Measured properties

Researchers measured Hg3Bi2(SCl4)2 (C2/m, at an unstated temperature, by optical measurement) and found that its optical gap is 3.26 eV. When Zn3In2S6 (P3m1, extrapolated as for an indirect gap, at room temperature, by diffuse reflectance, on a powder) is measured, the optical gap is 2.74 eV. When Sr3Ti2O7 (I4/mmm, taken as an indirect gap, at an unstated temperature, by photocurrent spectroscopy) is measured, the optical gap is 3.22 eV. When C30H12O4 (P-1, film, UV-vis absorption onset) is measured, the optical gap is 2.2 eV. When Mo0.57W0.43S2 (P63/mmc, 1 layer, A exciton in transmission, 0 K) is measured, the optical gap is 1.96 eV. When CeNbO4 (C2/c, from a fit with excitons, not a Tauc plot, at room temperature, by diffuse reflectance, on a powder) is measured, the optical gap is 3.25 eV. Researchers measured La4Se3O4 (Amm2, roughly, at an unstated temperature, by diffuse reflectance) and found that its optical gap is 1.9 eV. When Al0.41In0.05Ga0.54N (P63mc, spectroscopic ellipsometry, in the basal plane, 295 K) is measured, the optical gap is 3.95 eV. When Ca2ZnN2 (I4/mmm, roughly, an indirect gap, at 300 K, by diffuse reflectance, on a polycrystal) is measured, the optical gap is 1.6 eV. Researchers measured TlPbI3 (Cmcm, at an unstated temperature, by optical absorption, on a single crystal) and found that its optical gap is 2.17 eV. When La2Mn2Se2O3 (I4/mmm, dark exciton) is measured, the optical gap is 1.56 eV. When Gd2SO2 (P-3m1, roughly, at an unstated temperature) is measured, the optical gap is 4.6 eV.